For calcium disilicide (CaSi2), the band gap is zero. Elemental silicon (E_g = 1.12 eV) is a semiconductor. Zirconium silicon sulfide is metallic, so its band gap is 0 eV. With a band gap of 6.6 eV, BaSi2O2N2 is an insulator. Barium silicide (BaSi2) has a 1.3 eV band gap. Trivanadium silicide (V3Si) is metallic, so its band gap is 0 eV. SrCdSiS4 (E_g = 3.61 eV) is a wide-gap material. E_g(Ag6HgSiSe6) = 1.0 eV. What is the band gap of LuCu2Si2? It has none, as it is a metal. The conduction band of osmium monosilicide (OsSi) lies 0.34 eV above its valence band.